Band gap
- NiAl: 0 eV
- Si₄Al₂O₂N₆: 6.2 eV
- LaNiAl: 0 eV
- TiAl: 0 eV
- AlRu: 0 eV
- CaAlSiN₃: 4.91 eV